Consider BaZnSnS4, which has a band gap of 3.25 eV.

Na2ZnSe2 is a semiconductor with a band gap of 2.9 eV.

It takes 5.93 eV to lift an electron across the band gap of KZn2BO3Br2.

With a band gap of about 1.53 eV, Cd0.9716Zn0.0284Te is a semiconductor.